For Ag₂Te, Eg = 0.06 eV. The gap of Tc₂Zr is 0 eV, as it is metallic. The conduction band of TbO₂ lies 2.0 eV above its valence band. Tb has a gap of 0 eV. It is a metal. What is the gap of TbB₁₂? It has none, as it is a metal. It takes 3.8 eV to lift an electron across the gap of Tb₂O₃.